{"formula": "CaIr0.5Rh0.5O3 (Cmcm)", "source": "experimental", "unit cell": "a = 3.12 Å, b = 9.865 Å, c = 7.293 Å"}
{"formula": "KTa3CuO9 (Pnc2)", "source": "experimental", "unit cell": "a = 8.862 Å, b = 10.187 Å, c = 7.638 Å, 12.31 Å³ per atom"}
{"formula": "Zn0.7762Fe0.2238S (P63mc)", "source": "experimental", "unit cell": "a = 3.834 Å, c = 6.275 Å"}
{"formula": "Sr2SnS4 (Ama2, powder)", "source": "experimental", "unit cell": "a = 9.977 Å, b = 10.311 Å, c = 7.243 Å"}
{"formula": "SmHgPd (P-62m)", "source": "experimental", "unit cell": "a = 7.673 Å, c = 3.836 Å, 21.73 Å³ per atom"}
{"formula": "H7WC3NCl4O2 (P212121, 100 K)", "source": "experimental", "unit cell": "a = 6.361 Å, b = 9.979 Å, c = 16.043 Å, 14.14 Å³ per atom"}
{"formula": "Al0.700Fe0.936Si0.364 (Pm-3m)", "source": "experimental", "unit cell": "a = 2.847 Å"}
{"formula": "La2C2.949 (I-43d, 300 K)", "source": "experimental", "unit cell": "a = 8.81 Å"}
{"formula": "C8H11Cl2CuN2 (P-1, 193 K)", "source": "experimental", "unit cell": "10.51 Å³ per atom"}
{"formula": "Hf0.5Zr0.5NiSn (F-43m, half-Heusler)", "source": "experimental", "unit cell": "a = 6.093 Å"}
{"formula": "CuTiSnS4 (Fd-3m, powder, 300 K)", "source": "experimental", "unit cell": "a = 10.228 Å"}
{"formula": "Y2GeO5 (C2/c, 300 K)", "source": "experimental", "unit cell": "14.09 Å³ per atom"}
{"formula": "Rb2GeS3 (C2/m, 296 K)", "source": "experimental", "unit cell": "30.40 Å³ per atom"}
{"formula": "TiNbN2 (Fm-3m)", "source": "experimental", "unit cell": "a = 4.32 Å"}
{"formula": "Na2PtO2 (Immm)", "source": "experimental", "unit cell": "a = 3.119 Å, b = 4.585 Å, c = 9.588 Å, 13.71 Å³ per atom"}
{"formula": "Lu2Ni3Si5 (Ibam, powder)", "source": "experimental", "unit cell": "a = 9.604 Å, b = 11.014 Å, c = 5.512 Å"}
{"formula": "Al(HO)3 (P21/c, powder)", "source": "experimental", "unit cell": "a = 4.713 Å, c = 5.062 Å"}
{"formula": "CaPt5 (P6/mmm)", "source": "experimental", "unit cell": "a = 5.322 Å, c = 4.368 Å"}
{"formula": "Mn3RhGe (P213, powder, 1.5 K)", "source": "experimental", "unit cell": "a = 6.601 Å"}
{"formula": "CePt2In7 (I4/mmm, body-centred tetragonal, 173 K)", "source": "experimental", "unit cell": "c = 21.57 Å"}
{"formula": "CeCu2Sn2 (P4/nmm, polycrystal)", "source": "experimental", "unit cell": "a = 4.433 Å"}
{"formula": "ThFe4P12 (Im-3)", "source": "experimental", "unit cell": "a = 7.8 Å, 13.96 Å³ per atom"}
{"formula": "Al7C3N3 (P63mc)", "source": "experimental", "unit cell": "a = 3.226 Å, c = 31.7 Å, 10.99 Å³ per atom"}
{"formula": "NiTa2O6 (P42/mnm, powder, 50 K)", "source": "experimental", "unit cell": "a = 4.716 Å, c = 9.116 Å"}